The gap of Cu2EuGeSe4 is 1.74 eV. For CuFeO2, the gap is approximately 1.5 eV. Another example is CuSe2Cl, with a gap of about 1.45 eV. Nb8Cu2O21 ($E_g$ = 1.65 eV) is a semiconductor. Cu2Te has a 1.04 eV gap. Cu0.75Ni0.25 is a metal ($E_g$ = 0 eV). NaCu5S3's gap is about 0.49 eV. CuIn0.88Ga0.12Se2's gap is 1.02 eV. SrLaCuS3 is characterized by a gap of 1.86 eV. It takes 1.96 eV to lift an electron across the gap of BaGdCuSe3.